| Crystal | Band gap (eV) |
|---|---|
| Ag₂SnTe₃ | 0.08 |
| Ag₂Nb₄O₁₁ | 3.1 |
| Cs₂TiAg₂S₄ | 2.44 |
| RbAgSe₄ | 1.58 |
| AgGaO₂ (β) | 2.18 |
| Li0.6Ag0.4GaS2 | 3.4 |